Consider KPb2C2O6F, which has a bandgap of 3.9 eV. The bandgap of Ba2WO5 is about 3.9 eV.